compound	unit cell (lab-measured)
Hf0.92Se (P-6m2)	a = 3.496 Å, c = 3.607 Å
SnCSNCl (Pnma, 100 K)	a = 7.657 Å, b = 4.135 Å, c = 13.291 Å
Cs2Mo (Pnma)	a = 8.499 Å, b = 6.551 Å, c = 11.586 Å, 53.76 Å³ per atom
ZrTl2S3 (P21/m, 293 K)	25.30 Å³ per atom
KHoS2 (R-3m)	a = 4.01 Å
LiH4C6SO4F9 (P21/c, 173 K)	11.94 Å³ per atom
Ca2Pt3Ga (R-3m)	a = 5.576 Å
Mn2SiO4 (Pnma)	c = 4.906 Å